CaIn2S4 exhibits a band gap of 1.98 eV. With a band gap of around 3.08 eV, PbGa4S7 is a wide-gap material. The valence and conduction bands of NdSF are separated by 2.6 eV. For Ag3CuS2, the band gap is 1.05 eV. CuGaS2 exhibits a band gap of 2.43 eV. K2Zn3S4's band gap is approximately 3.7 eV. Take the band gap of ZnS2 to be approximately 2.7 eV. Sn3Se5S has a band gap of 1.41 eV. For Tl2GeS3, the band gap is about 2.3 eV. Consider Bi2Te1.6S1.4, which has a band gap of 0.2 eV.